| Compound | Band gap (eV) |
|---|---|
| Zr3Al | 0 |
| EuZrS3 | 1.09 |
| Ru2Zr | 0 |
| HfZr2 | 0 |
| Zr2SeC | 0 |
| Zr5Sn3 | 0 |